The forbidden gap is 0.9 eV for KZrCuSe3, 3.7 eV for K2Zn3S4, 1.85 eV for KHgSbSe3, 11.61 eV for krypton (Kr), 0 eV for LaMg3 and 2.53 eV for LaFS0.81Se0.19.